manganese thiogallate
Gap: 3.47 eV

lutetium gallium garnet (Lu3Ga5O12)
Gap: 5.53 eV

Bi2GaNbO7
Gap: 2.75 eV

CuGa3Se5
Gap: 1.82 eV

GaAs0.6P0.4
Gap: 1.91 eV

UGa2
Gap: 0 eV

copper gallium selenide
Gap: 1.68 eV

Ga0.6In0.4As
Gap: 0.9 eV

gallium monosulfide (GaS)
Gap: 2.5 eV

Gd4GaSbS9
Gap: 2.41 eV